ZnGeAs2 (I-42d) | lab-measured | unit cell a = 5.67 Å, c = 11.15 Å
H11C5N6ClO (P21/c, 243 K) | lab-measured | unit cell 9.87 Å³ per atom
Ba6Yb2Ti4O17 (P63/mmc, powder, 12-layer hexagonal perovskite, 300 K) | lab-measured | unit cell a = 5.91 Å
In1.942Sn0.058O3.021 (Ia-3) | lab-measured | unit cell a = 10.127 Å
CuTeSeI (P21/c, powder) | lab-measured | unit cell a = 8.437 Å, b = 4.765 Å
SnO2 (P42/mnm, powder, rutile) | lab-measured | unit cell a = 4.738 Å, c = 3.187 Å
CuFe0.9467Mn0.0533O2 (R-3m, 3-layer polytype) | lab-measured | unit cell a = 3.034 Å, c = 17.132 Å
Ca2MnAlO5 (Ima2, powder, 2 K) | lab-measured | unit cell a = 14.953 Å, b = 5.463 Å, c = 5.231 Å
Li3Pd (Fm-3m) | lab-measured | unit cell a = 6.187 Å, 14.80 Å³ per atom
Sr2Ni0.2Zn0.8TeO6 (C2/m) | lab-measured | unit cell b = 5.614 Å
Zn0.25Co0.75S (P63mc, nanostructure) | lab-measured | unit cell a = 3.77 Å, c = 6.17 Å
Sr3CuPtO6 (C2/c, 293 K) | lab-measured | unit cell 13.80 Å³ per atom